Band gap
- cesium antimony chloride: 3.0 eV
- Cs3Sb1.7Bi0.3Cl9: 2.85 eV